Values from experiment

## BaTiO3 (P4mm, powder, tetragonal perovskite, 298 K)
Experimental results
heat capacity: 101 J/(mol K)

## KBrO4 (Pnma, 298.15 K)
Experimental results
heat capacity: 120 J/(mol K)

## ThS (Fm-3m, 298.15 K)
Experimental results
heat capacity: 48 J/(mol K)

## ZrH2 (I4/mmm, 298.15 K)
Experimental results
heat capacity: 31 J/(mol K)

## BaMoO3 (Pm-3m, powder, cubic perovskite, 298 K)
Experimental results
heat capacity: 103 J/(mol K)

## Ta (Im-3m, 298.15 K)
Experimental results
heat capacity: 25 J/(mol K)

## Na5Al3F14 (P4/mnc, 298.15 K)
Experimental results
heat capacity: 454 J/(mol K)

## NaNH2 (Fddd, 298.15 K)
Experimental results
heat capacity: 66 J/(mol K)

## Ca2MgSi2O7 (P-421m, 298.15 K)
Experimental results
heat capacity: 214 J/(mol K)

## SiS2 (Ibam, 298.15 K)
Experimental results
heat capacity: 62 J/(mol K)

## Al2SiO5 (Pnnm, 298.15 K)
Experimental results
heat capacity: 123 J/(mol K)

## Ni(HO)2 (P-3m1, 298.15 K)
Experimental results
heat capacity: 82 J/(mol K)

## CuSO4 (Pnma, 298.15 K)
Experimental results
heat capacity: 99 J/(mol K)

## SrCr2As2 (I4/mmm, 300 K)
Experimental results
heat capacity: 121 J/(mol K)

## CoF2 (P42/mnm, 298.15 K)
Experimental results
heat capacity: 69 J/(mol K)

## Cu0.5Au0.5 (P4/mmm, 298.15 K)
Experimental results
heat capacity: 25 J/(mol K)

## Nd2Hf2O7 (Fd-3m, powder, cubic pyrochlore, 300 K)
Experimental results
heat capacity: 230 J/(mol K)

## LiGaS2 (Pna21, 300 K)
Experimental results
heat capacity: 90 J/(mol K)

## Al2O3 (R-3c, 300 K)
Experimental results
heat capacity: 80 J/(mol K)

## Nb0.75Al0.25 (Pm-3n, 300 K)
Experimental results
heat capacity: 24 J/(mol K)

## PbO (P4/nmm, 298.15 K)
Experimental results
heat capacity: 46 J/(mol K)

## Cd0.5Te0.5 (F-43m, 298 K)
Experimental results
heat capacity: 25 J/(mol K)

## CoSO4 (Cmcm, 298.15 K)
Experimental results
heat capacity: 103 J/(mol K)

## YCl3 (C2/m, 298.15 K)
Experimental results
heat capacity: 98 J/(mol K)